formula, source, value [fraction of Ge atoms]
"AlSb (F-43m): Estimated fraction of Ge atoms that substitute on the Sb site in Ge-implanted AlSb after a 5 s anneal at 750 °C, from EXAFS: about 0.2, the other 0.8 being on the Al site (implanted, not equilibrium doping)", lab-measured, 0.2